KAgTeS₃ is a semiconductor with a band gap of 2.4 eV.

Take the band gap of CoGeTe to be 0.6 eV.

BaBiTe₃ is a narrow-gap material with a band gap of 0.26 eV.

Cd0.2945Hg0.7055Te is a narrow-gap material. Its band gap is approximately 0.22 eV.

For copper indium telluride (CuInTe₂), Eg = 0.95 eV.

Cd0.95Be0.05Te has a 1.64 eV band gap.